Reported measurements

| formula | unit cell, lab-measured |
|---|---|
| ZrO2 (P42/nmc) | a = 3.596 Å, c = 5.177 Å, 11.16 Å³ per atom |